For HfOs2, the band gap is zero.

It takes 1.88 eV to lift an electron across the band gap of BaHf0.331Zr0.669S3.